Going from K₂Pb₃C₃O₉F₂ to YOF, the band gap rises from 4.32 eV to 7.2 eV.

The band gap of K₃WO₃F₃ is 4.3 eV.

With a band gap of 3.2 eV, BaCuSF is a wide-gap material.

Pb₂TiOF(SeO₃)₂Cl (E_g = 3.34 eV) is a wide-gap material.

MnF₂ has a band gap of 9.0 eV.

AlF₃ is an insulator whose band gap is about 11.0 eV.

The band gap of EuNiGe₃ is 0 eV, as it is metallic.

Eu₂MnGe₂S₆O (E_g = 2.34 eV) is a semiconductor.

For Eu₂ZnGe₂S₆O, the band gap is 2.35 eV.